Reported measurements

Th2NiB10 (Pbam) by measurement -> unit cell a = 5.646 Å, b = 11.204 Å, c = 4.173 Å, 10.15 Å³ per atom
LuH9C4N2O8 (Pca21, 180 K) by measurement -> unit cell a = 18.105 Å, b = 6.526 Å, c = 7.504 Å, 9.24 Å³ per atom
C7H4BrNO (P21, 100 K) by measurement -> unit cell a = 3.826 Å, b = 9.615 Å, c = 8.996 Å
C2H8AsO6N (P21/c, 293 K) by measurement -> unit cell 9.17 Å³ per atom
Ba6Co25S27 (Pm-3m) by measurement -> unit cell a = 10.033 Å, 17.41 Å³ per atom
KRuO4 (I41/a) by measurement -> unit cell a = 5.609 Å, c = 12.991 Å, 17.03 Å³ per atom
GdAg2 (I4/mmm) by measurement -> unit cell a = 3.743 Å, c = 9.352 Å, 21.84 Å³ per atom
Cs2Sn0.9884Te0.0116Cl6 (Fm-3m) by measurement -> unit cell a = 10.387 Å
CdP2 (I4122) by measurement -> unit cell a = 7.683 Å, c = 4.46 Å
PrFe0.5Ru0.5AsO (P4/nmm, tetragonal ZrCuSiAs type, 300 K) by measurement -> unit cell a = 4.028 Å, c = 8.48 Å
LaOFeAs (Cmme, powder, orthorhombic low-temperature phase, 2 K) by measurement -> unit cell a = 5.706 Å, b = 5.679 Å, c = 8.709 Å
Ti0.924Al1.048W0.028 (P4/mmm, 295 K) by measurement -> unit cell c = 4.067 Å